Values from experiment

Experiment gives CuGaSeTe (I-42d, film) a unit cell of a = 5.811 Å, c = 11.516 Å.

Experiment gives SrCuSF (P4/nmm) a unit cell of a = 3.956 Å, c = 8.659 Å, 16.94 Å³ per atom.

Experiments find that CsPb2Br5 (I4/mcm, powder, tetragonal layered) has a unit cell of a = 8.45 Å, c = 15.07 Å.

Experiments find that MoP4 (C2/c) has a unit cell of a = 5.313 Å, b = 11.139 Å, c = 5.82 Å.

Experiment gives SiBi2O5 (Cmc21) a unit cell of a = 15.19 Å, c = 5.314 Å.

Experiments find that SnO2 (P42/mnm, ceramic, rutile (cassiterite)) has a unit cell of a = 4.738 Å.

Experiments find that Mg3P2O8 (P21/c, powder, monoclinic alpha phase) has a unit cell of a = 5.077 Å, b = 8.231 Å, c = 8.833 Å.

Experiment gives Ba2MnMoO6 (Fm-3m, powder, 295 K) a unit cell of a = 8.168 Å.

Experiment gives Bi2Pt (Pa-3, powder, 298 K) a unit cell of a = 6.7 Å.

Experiment gives H7C2SNO3 (P21/c, 120 K) a unit cell of 8.54 Å³ per atom.

Experiments find that PrCuZnAs2 (P-3m1) has a unit cell of a = 4.174 Å, c = 6.823 Å.

Experiment gives K3Fe2Se4 (Pnma) a unit cell of a = 7.433 Å, b = 11.341 Å, c = 12.016 Å, 28.14 Å³ per atom.